Values from experiment

[experimental] NdLiGe2 (Pnma, 200 K): unit cell = a = 7.773 Å
[experimental] Ba4TmRu3O12 (R-3m, powder): unit cell = a = 5.848 Å, c = 28.962 Å